| composition | unit cell, lab-measured |
|---|---|
| GaTe (P63/mmc, film, 9 nm) | c = 16.55 Å |